Sr₂InO₃CuS has a band gap of 2.29 eV.

SrOs₄Sb₁₂ has a band gap of 0 eV. It is a metal.

The conduction band of SrCdGeS₄ lies approximately 2.6 eV above its valence band.

Consider Sr₂PbO₄, which has a band gap of 1.75 eV.

KSrCO₃F possesses a band gap of 6.36 eV.

For SrSnP, the band gap is zero.

SrNb₂O₆ has a 4.18 eV band gap.

Another example is Sr₂ZnTeO₆, with a band gap of around 4.14 eV.

The conduction band of Sr(SbO₃)₂ lies around 5.0 eV above its valence band.

E_g(SrCdGeSe₄) = 1.9 eV.